Table 2. Band gap of some solids
Material	Eg (eV)
Pb0.4Ca0.3Sr0.3MoO4	3.4
GdMo6S8	0